What is the band gap of yttrium diboride (YB₂)? It has none, as it is a metal. Another example is cesium triborate (CsB₃O₅), with a band gap of about 7.42 eV. YRh₃B is a metal, with no band gap. For molybdenum monoboride, the band gap is zero.